The accepted value for the band gap of CaLa₂S₄ is about 2.7 eV. For LaTe₃, the band gap is zero. LaI₃'s band gap is 3.3 eV. Consider LaSeF (P4/nmm), which has a band gap of around 2.2 eV.